| Compound | Band gap (eV) |
|---|---|
| BaZnSnSe4 | 1.88 |
| manganese silicon nitride (MnSiN2) | 3.5 |
| Cu1.96Zn0.99Ge0.28Si0.74Se4 | 1.86 |
| CeFe9Si4 | 0 |
| Cu2Sn0.5Si0.5S3 | 1.4 |
| Y6Si2.5S14 | 2.4 |
| B6Si | 0.5 |
| Cu2.06Zn1.02Ge0.57Si0.41Se4 | 1.54 |
| YIr2Si2 | 0 |
| Ba1.9Eu0.1MgSi2O7 | 6.89 |